Table 8. Energy gap of some solids
Material	E_g (eV)
CdTeO₃	3.9
KCdCO₃F	5.11
CdBr₂	4.5
Zn0.07Cd0.93S	2.5
Na₆Cd₇S₁₀	2.62
Li₂Cd₃(SeO₃)₄	4.88